Pb₄Pt is a metallic conductor, and has no band gap. ScPt₂ is a metal ($E_g$ = 0 eV). ThPt₂ is a metal, with no band gap. Tl₂Pt₃ is a metal, with no band gap. NiPtSi is a metal, with no band gap. The valence and conduction bands of PtAs₂ are separated by 0.5 eV. Al₂Pt has no band gap: it is a metal. Nb₃Pt has a band gap of 0 eV. It is a metal. For UPt₂, the band gap is zero. PtBiSe is a metallic conductor, and has no band gap.